Experimental results

ZrNi5 (F-43m, polycrystal) was studied experimentally, and its Young's modulus equals 250.2 GPa. As measured, In (I4/mmm) is found to have a Young's modulus of 12.7 GPa.